Reported measurements

composition	Sommerfeld coefficient (experimental) [mJ/(mol K²)]
SmPt2Si2 (P4/nmm, roughly, in the antiferromagnetic phase, below 1 K, from the specific heat, on a single crystal)	350
GeIrZr (Pnma, from the heat capacity, on a polycrystal)	8.25
V3Sb2 (R-3m, at low temperatures, from the heat capacity, on a polycrystal)	18.5
Sc6NiTe2 (P-62m, from 1.9 to 3 K, from the heat capacity, on a polycrystal)	60
UGa2 (P6/mmm)	11
In2Bi (P63/mmc, at a low temperature, by relaxation calorimetry, on a polycrystal)	10.62
BaO3Os (Pm-3m, from the heat capacity, on a polycrystal)	16.8
LuAl2 (Fd-3m, with a small amount of a second phase, below 20 K, from the heat capacity, on a polycrystal)	5.6
CeIrGe3 (I4mm)	80
CaPd2As2 (I4/mmm, from 0.45 to 4.5 K, from the normal-state heat capacity, on a single crystal)	6.52
Rh17S15 (Pm-3m, at low temperatures, by heat capacity, on a single crystal)	108.41
K(NiSe)2 (I4/mmm, with a mass enhanced only at low temperatures, from 2 to 10 K, by heat capacity, on a powder)	44